Values from experiment

Task: give the experimental result for YbMnO3 (P63cm, powder, absorption edge).
Answer: optical gap 1.35 eV

Task: give the experimental result for NiO (Fm-3m, at an unstated temperature, by optical reflectance).
Answer: optical gap 3.8 eV

Q: What optical gap has been measured for C30H38N2O2S2 (P21/c, diffuse reflectance)?
A: 2.52 eV.

Task: give the experimental result for Sn0.85Co0.15O2 (P42/mnm, nanostructure, diffuse reflectance, 295 K).
Answer: optical gap 3.19 eV

Q: What optical gap has been measured for V2O5 (Pmmn, film, orthorhombic alpha-V2O5, UV-VIS-NIR transmittance, 298 K)?
A: 2.06 eV.

Task: give the experimental result for ZnO (P63mc, film, Tauc plot from transmittance and reflectance).
Answer: optical gap 3.25 eV

Task: give the experimental result for Cs2TiI6 (Fm-3m, powder, indirect optical onset).
Answer: optical gap 1.02 eV

Q: What optical gap has been measured for In1.816Sb0.184O3 (Ia-3, nanostructure, UV-visible absorption)?
A: 3.4 eV.

Task: give the experimental result for CeErS3 (Pnma, roughly, at an unstated temperature, by diffuse reflectance).
Answer: optical gap 1.3 eV

Task: give the experimental result for WS2 (P-6m2, film, 1 layer, optical absorption edge).
Answer: optical gap 1.97 eV

Q: What optical gap has been measured for Ge0.41Sn0.59O2 (P42/mnm, ellipsometry)?
A: 3.95 eV.

Task: give the experimental result for YVO3 (Pnma, at a low temperature, by spectroscopic ellipsometry, on a single crystal).
Answer: optical gap 1.6 eV

Task: give the experimental result for WS2 (P63/mmc, nanostructure, 1 layer, room-temperature photoluminescence).
Answer: optical gap 1.98 eV

Q: What optical gap has been measured for LuPO4 (I41/amd, host exciton creation energy)?
A: 8.6 eV.

Task: give the experimental result for BaZnSO (Cmcm, give or take 0.3, at an unstated temperature, by diffuse-reflectance spectroscopy).
Answer: optical gap 3.9 eV

Task: give the experimental result for KTiAsO5 (Pna21, polarized transmission, along a).
Answer: optical gap 3.29 eV

Task: give the experimental result for Gd2SO2 (P-3m1, roughly, at an unstated temperature).
Answer: optical gap 4.6 eV

Q: What optical gap has been measured for EuC4O4 (I41/amd, powder, SrADC type, tetragonal, diffuse reflectance)?
A: 2.64 eV.

Q: What optical gap has been measured for NbBiO4 (P-1, at an unstated temperature, by diffuse reflectance, on a polycrystal)?
A: 3.36 eV.

Task: give the experimental result for SiO2 (P3221, low-loss EELS onset).
Answer: optical gap 9.65 eV

Task: give the experimental result for CuAlCl4 (P-42c, powder, diffuse reflectance).
Answer: optical gap 4.39 eV

Q: What optical gap has been measured for Bi2Se3 (R-3m, few layer, 2 layers, tetradymite-type layered, optical absorption)?
A: 0.82 eV.

Task: give the experimental result for In2O3 (Ia-3, nanostructure, UV-visible absorption).
Answer: optical gap 3.83 eV

Task: give the experimental result for Cs3Sb2Cl9 (Pnma, orthorhombic beta phase, UV-vis diffuse reflectance).
Answer: optical gap 2.98 eV